With a band gap of around 4.8 eV, cesium magnesium triiodide is a wide-gap material.

Magnesium tin nitride (MgSnN₂) has a band gap of around 2.3 eV.

The band gap in MgDy₂S₄ amounts to 2.38 eV.

The band gap of MgEr₂S₄ is 2.38 eV.